MgNi3C is metallic, so its band gap is 0 eV.

The band gap of H4Pb3C4Br4O4 is 3.71 eV.